Some typical values of the band gap are 2.67 eV for PbSbO2Br, 0.22 eV for BiBr, 2.26 eV for Pb3.0SBr1.2I2.8, 1.48 eV for CrBr3, 7.6 eV for LiBr and 0.37 eV for Nb3Br8.